CuGaTe₂
Band-gap energy: 1.23 eV

CdTe
Band-gap energy: 1.48 eV

CsAgTeS₃
Band-gap energy: 2.4 eV

GaTe0.65Se0.35
Band-gap energy: 1.8 eV

Rb₂TeBr₆
Band-gap energy: 2.19 eV

HgIn₂Te₄
Band-gap energy: 0.86 eV